It takes about 5.93 eV to lift an electron across the band gap of KZn2BO3Br2. B (β-rhombohedral) is known to have a band gap of about 1.56 eV.